Measured properties

formula	band gap (measured) [eV]
Ba3SiO (Pnma, ceramic, orthorhombic inverse perovskite, diffuse reflectance, 300 K)	0.6
CaZn2N2 (P-3m1, film, optical absorption, 295 K)	1.9
InAgS2 (Pna21, powder, diffuse reflectance)	1.9
AgAlO2 (Pna21, powder)	2.8
AgBiO3 (R-3, powder, UV-vis spectra)	0.9
Ga2O3 (C2/m, film, beta-gallia, monoclinic, REELS, 300 K)	4.5
GaTe (C2/m, roughly, extrapolated from 10 K, by photoreflectance, on a single crystal)	1.8
GaP0.35Sb0.65 (F-43m, film)	0.9
RbCaF3 (Pm-3m)	10.9
LaRhO3 (Pnma, film, optical gap)	1.3
Cu2ZnSnSe4 (I-4, tetragonal (kesterite or stannite), spectroscopic ellipsometry, 300 K)	0.9
SnSe2 (P-3m1, nanostructure, diffuse reflectance)	1.1
InSb (F-43m, zinc blende, FTIR transmittance, 300 K)	0.2
Sb4O5Cl2 (P21/c, powder, monoclinic, UV-vis diffuse reflectance)	3.4
Si0.35Ge0.65 (P63/mmc, hexagonal (2H) random alloy, photoluminescence, 4 K)	0.7
GeSe (Pnma, orthorhombic)	1.1
Na0.0975Ti0.9025O2 (I41/amd, nanostructure, UV-visible absorption)	3.4
Pr2O3 (P-3m1, optical spectra (Kimura et al. 2000))	3.5
PtSe2 (P-3m1, film, 4 layers, scanning tunnelling spectroscopy, 77 K)	0.2
Al0.2Ga1.8O3 (C2/m, polarised optical transmission at room temperature, along c)	4.8
GaN0.94Sb0.06 (P63mc, film, optical absorption)	1.9
Cu2PHO5 (Pnnm, powder, diffuse reflectance)	3.4
GaCuS2 (I-42d, film, optical absorption)	2.5
P (Cmce, black phosphorus, orthorhombic layered, scanning tunnelling spectroscopy, 4.6 K)	0.3